EuCu3Fe4O12
Bandgap: 0.12 eV

Ga0.999Eu0.001N
Bandgap: 3.39 eV

EuCu5
Bandgap: 0 eV

EuAgSeF
Bandgap: 2.11 eV